Some typical values of the forbidden gap are 0 eV for ScPt₂ and 0 eV for BaSbPt.